Experiment gives Al0.836In0.164N (P63mc, 291 nm, spectroscopic ellipsometry) a band gap of 4.0 eV.

Experiments find that Cs2HgSe2 (Pbam, powder, diffuse reflectance) has a band gap of 2.9 eV.

Experiments find that Na2Ga2GeS6 (Fdd2) has a band gap of 3.1 eV.

Experiments find that BiI (C2/m, ARPES) has a band gap of 0.1 eV.

Experiments find that Ti3O5 (C2/m, onset of optical conductivity from polarized reflectivity (approximate), 295 K) has a band gap of 0.3 eV.

Experiment gives Pb0.54Sn0.46Te (Fm-3m, film, rocksalt, infrared magneto-optical absorption, 4.2 K) a band gap of 0.03 eV.

Experiment gives Ni0.99Zn0.01O (Fm-3m, film, optical transmission) a band gap of 3.7 eV.

Experiment gives CsF (Fm-3m) a band gap of 9.9 eV.